Laboratory data

compound, source, unit cell
Yb2AlB6 (Pbam), lab-measured, "a = 9.13 Å, b = 11.46 Å, c = 3.58 Å, 10.4 Å³ per atom"
TiFe0.5Ru0.5 (Pm-3m), lab-measured, a = 3.03 Å